Laboratory data

- C20H12Br4Cl8Cu2N4 (C2/m, 170 K): unit cell (experimental) a = 15.384 Å, b = 14.316 Å, c = 7.889 Å
- BaZrO3 (Pm-3m, powder, cubic perovskite, 300 K): unit cell (experimental) a = 4.192 Å
- La0.7Y0.3H3 (Fm-3m): unit cell (experimental) a = 5.552 Å
- Sr0.4Ba1.6CoO2Cu2S2 (I4/mmm, 298 K): unit cell (experimental) a = 4.053 Å, c = 18.645 Å